Band-gap energy
- LaIn3: 0 eV
- Zn3GaInS6: 3.26 eV